The bandgap in MgSiO3 amounts to 8.8 eV. The bandgap of Ce2Ni3Si5 is 0 eV, as it is metallic. Ir2Si2Th is a metal, with no bandgap. ZrSiS is a metallic conductor, and has no bandgap. Si4Al2O2N6 exhibits a bandgap of 6.2 eV. Fe2SiSe4 exhibits a bandgap of 0.66 eV.